Some typical values of the bandgap are 0 eV for LaNiBN, 0 eV for Ti₂InN, 5.05 eV for Si₃N₄, 3.39 eV for Ga0.999Eu0.001N, 4.5 eV for LaN₅Si₃, 1.8 eV for Hf₃N₄, 4.2 eV for MnC₂(SN)₂, 3.6 eV for Mg0.457Mn0.543SiN2, 3.4 eV for MnCN₂ and 0 eV for V₃N.